As measured, Zn4B6SO12 (I-43m, 300 K) is found to have a unit cell of a = 7.639 Å, 9.69 Å³ per atom.

C15H11 (P-1, 93 K) was studied experimentally, and its unit cell equals 9.78 Å³ per atom.

NaTaGeO5 (C2/c) was studied experimentally, and its unit cell equals 12.84 Å³ per atom.

Ba2La2Ni(TeO6)2 (R-3, powder, 12 K) was studied experimentally, and its unit cell equals c = 27.472 Å.

As measured, ScAgGe (P-62m, powder) is found to have a unit cell of a = 6.865 Å.

As measured, Ba2ZnWO6 (Fm-3m) is found to have a unit cell of a = 8.116 Å.

As measured, NaFe(SeO4)2 (C2/m) is found to have a unit cell of a = 8.231 Å, b = 5.425 Å, c = 7.176 Å.

As measured, VRu (Pm-3m) is found to have a unit cell of a = 3 Å, 13.50 Å³ per atom.

As measured, UP2S7 (Fddd, 296 K) is found to have a unit cell of a = 8.921 Å, b = 15.198 Å, c = 30.104 Å, 25.51 Å³ per atom.

As measured, CrFeO3 (R-3c) is found to have a unit cell of a = 5.01 Å, c = 13.628 Å.

FeH7SO8 (P-1) was studied experimentally, and its unit cell equals 10.00 Å³ per atom.

As measured, C10H6Cl2NO (P-1, 174 K) is found to have a unit cell of 12.06 Å³ per atom.

Bi2S3 (Pnma, nanostructure) was studied experimentally, and its unit cell equals a = 11.24 Å, b = 3.97 Å, c = 11.13 Å.

As measured, C18H32N2O4Zn (P2/c, 106 K) is found to have a unit cell of 8.43 Å³ per atom.

As measured, PrO2 (Fm-3m) is found to have a unit cell of a = 5.394 Å, 13.08 Å³ per atom.

As measured, NbSn2 (Fddd) is found to have a unit cell of a = 5.648 Å, b = 9.86 Å, c = 19.127 Å, 22.19 Å³ per atom.